Eu3S4 has a 1.7 eV band gap. The band gap of Ta2NiS5 is approximately 0.27 eV.